compound	static permittivity (experimental)
BaSr4Ta4O15 (P-3m1)	33.2
Hf0.5Zr0.5O2 (Pca21, film, 10 nm, orthorhombic Pca2_1 (ferroelectric), 300 K)	32
Te (P3121, in the basal plane)	33
PbTe (Fm-3m, film, rock salt)	1267
KI (Fm-3m)	5.1
CaWO4 (I41/a, in the basal plane, 295 K)	10.76
K2PtBr4 (P4/mmm, along c)	4.2
Si3(BiO3)4 (I-43d)	13.7
MnWO4 (P2/c, monoclinic wolframite-type, along b, 10 K)	14.9
Ca0.5Sr0.5MnO3 (Pnma)	36
MgSiO3 (Pbca, along b, 60 K)	7.019
Sr2TiO4 (I4/mmm, film, Ruddlesden-Popper n=1, in the basal plane, 30 K)	47.5
PbSn0.55Ti0.45O3 (P4mm, 298 K)	1260
GdScO3 (Pnma, film, along b)	31
MgSiO3 (Pbca, along a, 60 K)	6.551
Ca3MgO4 (Fm-3m, 15 nm)	10
ZrO2 (P42/nmc, film, 20 nm)	38.3
GdScO3 (Pnma)	23.8
YAlO3 (Pnma, orthorhombic distorted perovskite (Pbnm), along c, 300 K)	15.67
YTiO3 (Pnma, orthorhombic GdFeO3-type perovskite, along a, 25 K)	13.6
NdScO3 (Pnma)	24.6
Ba4SrNb4O15 (P-3m1)	48
Ca3TaGa3(SiO7)2 (P321, in the basal plane, 4.2 K)	19.7
AgTaO3 (R3c, film)	110